SrRu2As2 is a metal ($E_g$ = 0 eV). The accepted value for the band gap of Na2SrSiS4 is around 3.87 eV.